Table 7. Band-gap energy of some solids
Material	E_g (eV)
PbTl2	0
TlTaS3	0.78
Tl3TaS4	2.6
dithallium trioxide	1.4
thallium monosulfide	0.9
TlFeSe2	0.68
Tl4GeS4	2.1
Tl2GeSe3	1.7
thallium pentasulfide	1.5
thallium indium sulfide	2.2